Table 2. Bandgap of some solids
Material	Eg (eV)
CePtSi₃	0
U₃Si₂	0
Cu₂ZnSiSe₄	2.2
Li₂ZnSiS₄	3.9
YAl₂Si₂	0
LaN₅Si₃	4.5